Reported measurements

- Y3Fe5O12 (Ia-3d, garnet, 5.5 K): saturation moment per atom (experimental) 0.25 μB
- Mn4N (Pm-3m): saturation moment per atom (experimental) 0.22 μB
- Mn(CrS2)2 (Fd-3m, powder, 4.2 K): saturation moment per atom (experimental) 0.1857 μB
- MnCoSb (Fm-3m): saturation moment per atom (experimental) 1.333 μB
- MnNi1.1Cu0.9Sb (F-43m, LiMgPdSb-type cubic Heusler, 5 K): saturation moment per atom (experimental) 0.9675 μB
- Fe2CuGa (F-43m, polycrystal, 5 K): saturation moment per atom (experimental) 0.9 μB
- EuLu2O4 (Pnma, powder, 1.8 K): saturation moment per atom (experimental) 1 μB
- MnNiSi (Pnma): saturation moment per atom (experimental) 0.8733 μB